By experiment, one obtains for CaSi2(BO4)2 (Pnma, roughly, to danburite-II, with silicon in SiO₅ trigonal bipyramids, by x-ray diffraction, on a single crystal) a transition pressure of 23 GPa.